What is the band gap of Bi0.5Na0.5TiO3? It is 3.3 eV.

NaBi(WO4)2 is a wide-gap material whose band gap is 3.47 eV.